Reported measurements

## VI2 (P-3m1)
Measured results
unit cell: c = 6.76 Å

## Sr2LiInGe2 (Pnma, 293 K)
Measured results
unit cell: a = 7.5 Å, b = 4.62 Å, c = 17.47 Å, 25.2 Å³ per atom

## C19H20INO3 (P1, 100 K)
Measured results
unit cell: 10.0 Å³ per atom

## TlNiO3 (P21/c)
Measured results
unit cell: 10.7 Å³ per atom

## MgP4O6Cl10 (P-1)
Measured results
unit cell: 23.2 Å³ per atom

## H7C3NO2 (P21/c, 293 K)
Measured results
unit cell: 9.0 Å³ per atom

## Sr7Re4O19 (C2/m)
Measured results
unit cell: 13.1 Å³ per atom

## Ba(AsIr)2 (I4/mmm, polycrystal, 295 K)
Measured results
unit cell: a = 4.05 Å, c = 12.79 Å

## C6H10ON2Cl2 (P-1, 190 K)
Measured results
unit cell: 10.0 Å³ per atom

## BeTl2F4 (Pnma, 2 K)
Measured results
unit cell: a = 7.68 Å, b = 5.8 Å, c = 10.31 Å, 16.4 Å³ per atom

## NdNiSn (Pnma)
Measured results
unit cell: a = 7.33 Å, b = 4.51 Å, c = 7.72 Å, 21.3 Å³ per atom

## Cs8ZrMo6O24 (C2/m)
Measured results
unit cell: 20.2 Å³ per atom

## Er2Ru2O7 (Fd-3m)
Measured results
unit cell: a = 10.11 Å, 11.7 Å³ per atom

## KZnPO4 (Pna21)
Measured results
unit cell: a = 8.73 Å, b = 9.17 Å, c = 5.35 Å, 15.3 Å³ per atom

## Cs6W11O36 (Cc)
Measured results
unit cell: 15.9 Å³ per atom

## LaErS3 (Pnma, 193 K)
Measured results
unit cell: a = 16.51 Å, b = 4 Å, c = 21.26 Å